Task: give the experimental result for NiO (Fm-3m, 298 K).
Answer: elastic constant C44 110 GPa

Q: What elastic constant C44 has been measured for Al0.6Sc0.4N (P63mc, film, wurtzite)?
A: 100 GPa.

Task: give the experimental result for Mg0.44Fe0.56O (Fm-3m).
Answer: elastic constant C44 83.44 GPa

Q: What elastic constant C44 has been measured for InAs (F-43m)?
A: 39 GPa.

Task: give the experimental result for Cr3Si (Pm-3n).
Answer: elastic constant C44 129 GPa

Task: give the experimental result for Zr(WO4)2 (P213, 0 K).
Answer: elastic constant C44 29.4 GPa

Q: What elastic constant C44 has been measured for Ni (Fm-3m, 0 K)?
A: 131.7 GPa.

Q: What elastic constant C44 has been measured for LiF (Fm-3m, 298 K)?
A: 63.9 GPa.

Q: What elastic constant C44 has been measured for ZrB2 (P6/mmm, 300 K)?
A: 247.5 GPa.

Q: What elastic constant C44 has been measured for Al0.8Co6.32W0.88 (Pm-3m, 5 K)?
A: 162 GPa.

Task: give the experimental result for SrSO4 (Pnma, 100 K).
Answer: elastic constant C44 18 GPa

Task: give the experimental result for GaAs (F-43m, at room temperature, on a single crystal).
Answer: elastic constant C44 59.4 GPa